For Ti2Nb, the forbidden gap is zero.

NbCl5 is characterized by a forbidden gap of 2.7 eV.

IrNb is a metal, with no forbidden gap.

ZrNb6 is a metallic conductor, and has no forbidden gap.

Tl3NbS4 has a forbidden gap of about 2.58 eV.

For BaNb2P2O11, Eg = 3.55 eV.